Table 8. Gap of some solids
Material	Eg (eV)
Sr2NiTeO6	3.71
Cs2TeI6	1.5
Th3N4	1.7
K3Cu3Th2S7	2.49
KThCuS3	2.95
Th3P4	0.43
ThO2	5.75
Ba2ThCu2S5	1.86
Th3Al2	0
RhSi3Th	0